The band gap is 3.4 eV for CsPb₂Br₅, 2.19 eV for Cs₂BiAgBr₆, 2.02 eV for Bi₄Br₃IO₄, 0 eV for V₈C₇, 4.4 eV for Hg(CNO)₂ and 0 eV for niobium germanium carbide (Nb₂GeC).